Some typical values of the energy gap are 3.65 eV for Cs₂NaYI₆, 0 eV for YGa₅Co, 0 eV for YNi₅, 2.0 eV for LaS₃Y, 2.54 eV for CsHgYSe₃ and 6.16 eV for Cs2NaY0.997Ce0.003Br6.